Some typical values of the forbidden gap are 0 eV for IrW3, 0 eV for C2ReW, 4.3 eV for KY(WO4)2, 1.2 eV for WSe2, 2.59 eV for Bi4MoWO12 and 3.9 eV for Ba2WO5.